Cd0.9482Zn0.0518Te
Band-gap energy: 1.54 eV

CdP2
Band-gap energy: 2.02 eV

LaCd3P3
Band-gap energy: 0.73 eV

CdSiO3
Band-gap energy: 5.1 eV

Hg0.316Cd0.684Se
Band-gap energy: 1.03 eV

CdAlInS4
Band-gap energy: 3.2 eV